Calcium manganese oxide is characterized by a gap of around 1.55 eV. Li2PdO3 is a semiconductor whose gap is approximately 2.29 eV. Another example is BYNO (Ba2YNbO6), with a gap of approximately 3.8 eV. Sr2GeGa2S6O possesses a gap of 3.15 eV.